Table 6. Bandgap of some solids
Material	E_g (eV)
KAg3Se2	1.0
KYbSiS4	2.34
K3Ta2S11	2.21
K2PdC2	2.55
KMo6S8	0
K2Pb3C3O9F2	4.32